What is the energy gap of HfNb? It has none, as it is a metal.

How wide is the energy gap in Nb2O5? It's about 3.4 eV.

NbO2F is characterized by an energy gap of about 3.2 eV.

Nb3Ge is a metal, with no energy gap.

For Nb3Br8, the energy gap is 0.37 eV.

What is the energy gap of Nb3B2? It has none, as it is a metal.

The energy gap in EuNbO4 amounts to 4.73 eV.

Nb2AlC is metallic, so its energy gap is 0 eV.

The energy gap of NbI5 (1.0 eV) is narrower than that of NbCl5 (2.7 eV).